composition	value (lab-measured) [GPa/GPa]
CaF2 (Fm-3m, 300 K): Pressure derivative of the adiabatic (isentropic) bulk modulus of cubic CaF2, dKs/dP, from compression to 9.3 GPa at 300 K; positive means it stiffens under pressure	4.78
BN (F-43m, 295 K): Pressure derivative dB/dP at zero pressure of the isothermal bulk modulus of cubic BN at 295 K, from a Vinet fit (B0 = 395 GPa) to volumes measured up to 162 GPa; positive means the crystal stiffens under pressure	3.62
SnO2 (P42/mnm): Pressure derivative of the shear modulus (C11 − C12)/2 of rutile-type SnO2 under hydrostatic pressure up to 1 GPa (negative means softening under compression)	-0.74